Measured properties

When C6H6I2N2O (P-1, 293 K) is measured, the unit cell is a = 7.69 Å, b = 7.74 Å, c = 8.18 Å.
When Rb2SiH6 (Fm-3m, powder) is measured, the unit cell is a = 8.16 Å.